| Material | Band gap (eV) |
|---|---|
| GeV4S8 (F-43m) | 0.3 |
| Bi4Ge3O12 | 4.1 |